Table 6. Bandgap of some solids
Material	$E_g$ (eV)
Cs₃Sb₂I₉	2.04
Cs₂PtI₆	1.3
Cs₂HgGe₃S₈	3.27
CsBiGeS₄	2.28